{"formula": "Sr2TaN3 (C2/c)", "source": "experimental", "unit cell": "17.68 Å³ per atom"}
{"formula": "C6H12O2 (P-1, 150 K)", "source": "experimental", "unit cell": "a = 4.727 Å, b = 7.696 Å, c = 10.139 Å"}
{"formula": "Li3VF6 (C2/c)", "source": "experimental", "unit cell": "10.46 Å³ per atom"}
{"formula": "CuB2O4 (I-42d)", "source": "experimental", "unit cell": "a = 11.484 Å, c = 5.62 Å, 8.82 Å³ per atom"}
{"formula": "PbZrO3 (Pbam, powder, 295 K)", "source": "experimental", "unit cell": "a = 5.878 Å, b = 11.783 Å, c = 8.228 Å"}
{"formula": "Mg0.866Ca0.134O (Fm-3m, film)", "source": "experimental", "unit cell": "a = 4.28 Å"}
{"formula": "ThN (Fm-3m)", "source": "experimental", "unit cell": "a = 5.16 Å"}
{"formula": "PrZn (Pm-3m)", "source": "experimental", "unit cell": "a = 3.678 Å, 24.88 Å³ per atom"}
{"formula": "YCo5 (P6/mmm)", "source": "experimental", "unit cell": "a = 4.914 Å, c = 3.982 Å, 13.88 Å³ per atom"}
{"formula": "USO (P4/nmm)", "source": "experimental", "unit cell": "a = 3.843 Å, c = 6.694 Å, 16.48 Å³ per atom"}
{"formula": "V4NiH4C4N2O10 (Cmcm, 273 K)", "source": "experimental", "unit cell": "a = 14.237 Å, b = 6.901 Å, c = 11.51 Å, 11.31 Å³ per atom"}
{"formula": "SrZnO2 (Pnma)", "source": "experimental", "unit cell": "a = 5.84 Å, b = 3.35 Å, c = 11.37 Å, 13.90 Å³ per atom"}
{"formula": "AlNi0.71Cu0.29 (Pm-3m)", "source": "experimental", "unit cell": "a = 2.902 Å"}
{"formula": "Zn0.8Fe0.2Cu2GeSe4 (I-42m)", "source": "experimental", "unit cell": "a = 5.604 Å, c = 11.066 Å"}
{"formula": "Zn2AsH3O6 (P21/c)", "source": "experimental", "unit cell": "a = 12.801 Å, b = 7.939 Å, c = 10.226 Å"}
{"formula": "LaTiO3 (Pnma, 290 K)", "source": "experimental", "unit cell": "a = 5.619 Å, b = 7.916 Å, c = 5.637 Å"}
{"formula": "K3InMo4O15 (C2/c, 293 K)", "source": "experimental", "unit cell": "16.86 Å³ per atom"}
{"formula": "Re2H18C6O3 (P-1, 150 K)", "source": "experimental", "unit cell": "10.23 Å³ per atom"}
{"formula": "Li6TeO6 (R-3)", "source": "experimental", "unit cell": "a = 7.922 Å, c = 6.956 Å, 9.69 Å³ per atom"}
{"formula": "TaN (P-62m, powder)", "source": "experimental", "unit cell": "a = 5.196 Å, c = 2.911 Å"}
{"formula": "KTbH2C2SO9 (P21/c, 173 K)", "source": "experimental", "unit cell": "12.00 Å³ per atom"}
{"formula": "AgSbPbS3 (P21/c)", "source": "experimental", "unit cell": "23.67 Å³ per atom"}
{"formula": "KAuF6 (R-3m)", "source": "experimental", "unit cell": "a = 7.496 Å, c = 7.315 Å"}
{"formula": "La4Mn2In0.94Ge4 (C2/m, 173 K)", "source": "experimental", "unit cell": "a = 16.646 Å, b = 4.419 Å, c = 7.483 Å"}